The valence and conduction bands of Pb0.975Na0.025Se0.5S0.25Te0.25 are separated by 0.28 eV. Consider Na6Cd7S10, which has a band gap of approximately 2.62 eV. The band gap of NaOsO3 is approximately 0.1 eV. It takes 6.05 eV to lift an electron across the band gap of Na2Ca2(CO3)3.